Band gap
- CoP3: 0.43 eV
- LiCoPO4: 4.6 eV
- Co2Ge: 0 eV
- Y3Co: 0 eV